NaH3(SeO3)2 ($E_g$ = 4.95 eV) is a wide-gap material.

For PdH, the energy gap is zero.

The accepted value for the energy gap of H2O is 7.4 eV.

Cu2PHO5's energy gap is 3.2 eV.

The valence and conduction bands of C14H14N2O2 are separated by approximately 2.5 eV.

How wide is the energy gap in KH2PO4? It's 7.0 eV.